The band gap of K₂PdC₂ is 2.55 eV. Pd₂SnTm is metallic, so its band gap is 0 eV. Li₂Pd₃B is a metal, with no band gap. PdS₂ is a semiconductor. Its band gap is around 0.7 eV. Li₂PdO₃ is known to have a band gap of about 2.29 eV. The band gap of PdSc is 0 eV, as it is metallic.